| Crystal | $E_g$ (eV) |
|---|---|
| Nb2PdS5 | 0 |
| InGaS3 | 2.73 |